Another example is OsAs2, with a band gap of 0.9 eV. The band gap of Ni(HO)2 is around 3.5 eV. Ferrous niobate (FeNb2O6) has a 2.08 eV band gap. La2CaB10O19 is an insulator with a band gap of 8.3 eV. Cobalt metatitanate (CoTiO3) ($E_g$ = 2.25 eV) is a semiconductor. Lithium magnesium germanate is known to have a band gap of approximately 5.47 eV. The band gap of ScNb(PbO3)2 is approximately 3.2 eV. The valence and conduction bands of Pb2Se2O7 are separated by approximately 3.49 eV. With a band gap of 3.8 eV, PbTa4O11 is a wide-gap material. ZnCd3O4 has a 2.8 eV band gap.